Laboratory data

composition, source, melting point [K]
"Ti3Pt (Pm-3n, polycrystal)", measured, 1773
"Gd2Ti2O7 (Fd-3m, polycrystal)", measured, 2093
AlPd (Pm-3m), measured, 1918
"LiBH4 (P63mc, powder)", measured, 553
Lu2Si2O7 (C2/m), measured, 2273
SrGe (Cmcm), measured, 1438
Sr2GaTaO6 (Fm-3m), measured, 2093
LaI3 (Cmcm), measured, 1051
CuY (Pm-3m), measured, 1208
"TlCuSe (P4/nmm, polycrystal)", measured, 710
Kr (Fm-3m), measured, 116
GeI4 (Pa-3), measured, 419.1
"LiOH (P4/nmm, powder)", measured, 744
As2S3 (P21/c), measured, 585.1
Ni2B (I4/mcm), measured, 1398
Li2GeO3 (Cmc21), measured, 1512
Al2S3 (R-3c), measured, 1346
Li4H4Rh (I4/m), measured, 858
C5H12O4 (Fm-3m), measured, 538.7
PtTe2 (P-3m1), measured, 1420
KI (Fm-3m), measured, 954
GeI4 (Pa-3), measured, 419
F2Xe (I4/mmm), measured, 402
C26H16O2Se2 (P21/c), measured, 472
Ag8GeS6 (F-43m), measured, 1228
Cl (Cmce), measured, 172
CdGeP2 (I-42d), measured, 1073
LiBr (Fm-3m), measured, 823
C4H6O2S2 (P-1), measured, 350
Be (Im-3m), measured, 1560
"SrHfO3 (Pm-3m, polycrystal)", measured, 3200
H2SO4 (C2/c), measured, 283.5